Some typical values of the band gap are 5.0 eV for Mg2PN3, 0 eV for MgCu2, 3.2 eV for Cu2MgSiS4 and 2.02 eV for Mg2GeSe4.